Band gap
- Cs2CdSn3Se8: 2.16 eV
- CsPbBr2.1Cl0.9: 2.47 eV
- Cs2AgTlBr6: 0.95 eV
- Cs2Tl2Cl6: 2.5 eV
- Cs3Bi1.6Sb0.4Br9: 2.52 eV
- Cs2UCl6: 3.17 eV